Some typical values of the band gap are 0 eV for Mn3SnC and 1.31 eV for MnV2O6.